Band gap
- GePb4Se5: 0.35 eV
- Pb2V2Se2O11: 2.39 eV
- Tl4PbSe3: 0.34 eV
- Cs2PbI2Cl2: 3.04 eV
- CuPb13Sb7S24: 1.44 eV
- RbPbCO3F: 4.1 eV